The band gap in Li3CaMnN3 amounts to 1.19 eV.

For MnPS3, the band gap is approximately 3.0 eV.

MnCr2O4 exhibits a band gap of 2.5 eV.

What is the band gap of MnZnTe2? It is 2.0 eV.